Take the band gap of LaS1.86Se0.14 to be 2.5 eV. LiAlSe2 is a wide-gap material. Its band gap is approximately 3.6 eV. For Cs6Sn2Se4(PSe5)2, the band gap is approximately 2.09 eV. The band gap of TlSe is 0.74 eV.